YbVO4 is characterized by a band gap of about 3.79 eV. LaVO4 ($E_g$ = 3.5 eV) is a wide-gap material. Another example is Ga2O3 (β), with a band gap of around 4.85 eV. SrLa2Ti3O10's band gap is around 3.14 eV. The valence and conduction bands of SrTaO2N are separated by 2.1 eV. Mg3(VO4)2 possesses a band gap of 3.85 eV.